YTaO₄
Band-gap energy: 5.1 eV

Dy₄O₄Se₃
Band-gap energy: 1.32 eV

Eu₂MnGe₂S₆O
Band-gap energy: 2.34 eV

TeO₃
Band-gap energy: 3.25 eV

SnO₂
Band-gap energy: 3.6 eV

Cd0.5Ca0.5O
Band-gap energy: 2.83 eV

Ni₂Mo₃O₈
Band-gap energy: 1.7 eV

Na0.5Bi2.5Nb2O9
Band-gap energy: 3.46 eV

LaNbO₄
Band-gap energy: 4.35 eV

Nb₂SnO₆
Band-gap energy: 2.3 eV